Measured properties

Experiment gives C (P63/mmc, monolayer, graphene monolayer) an in-plane stiffness of 340 N/m.

Experiments find that C (P63/mmc, monolayer, monolayer graphene, 300 K) has an in-plane stiffness of 300 N/m.